When MgAl2O4 (Fd-3m, polycrystal) is measured, the Knoop hardness is 15.7 GPa. Researchers measured Al2SiO5 (P-1) and found that its Knoop hardness is 7.8 GPa.